Ba0.42Sr0.58Si2
Bandgap: 1.17 eV

LaRu3Si2
Bandgap: 0 eV

IrSiZr
Bandgap: 0 eV

Tm2Fe3Si5
Bandgap: 0 eV